For LaRu₄Sb₁₂, the band gap is zero.

La₂MnNiO₆ and La5Cu6.33O4S7 have band gaps of 1.4 and 2.0 eV, respectively.

The band gap in LaI₃ amounts to 3.3 eV.